Reported measurements

- Sm2TiMnO6 (P21/c): unit cell (experimental) 12.14 Å³ per atom
- Na2USiO6 (I41/acd): unit cell (experimental) a = 12.718 Å, c = 13.376 Å, 13.52 Å³ per atom
- FeH12Ru2C6Cl6O12 (P-1, 100 K): unit cell (experimental) 13.86 Å³ per atom
- BaFe0.55Ni1.45P2O8 (R-3): unit cell (experimental) a = 4.81 Å, c = 23.33 Å